TaIrGe is a semiconductor with a bandgap of 1.64 eV. The bandgap of GePb₄Se₅ (0.35 eV) is narrower than that of K₂Ag₂GeSe₄ (2.0 eV). The valence and conduction bands of Cu0.635Ga0.62Ge0.375S2 are separated by about 2.29 eV. Take the bandgap of GeSnS₃ to be about 2.23 eV. For CsLaGeS₄, Eg = 3.6 eV. The conduction band of Na₂Ga₂GeS₆ lies 3.29 eV above its valence band. Ge₅Ir₃La₂ has a bandgap of 0 eV. It is a metal. TaGe1.5Si0.5 has a bandgap of 0 eV. It is a metal. Take the bandgap of Tl₂HgGeSe₄ to be around 1.28 eV.